| Material | E_g (eV) |
|---|---|
| SnS1.4Se0.6 | 1.65 |
| Pd₂SnTm | 0 |
| TlGaSnSe₄ | 1.95 |
| Cs2SnCl2.97Br3.03 | 3.59 |